Cesium auride (CsAu) (Eg = 2.5 eV) is a semiconductor. The band gap of CuAuSe4 is 0.52 eV.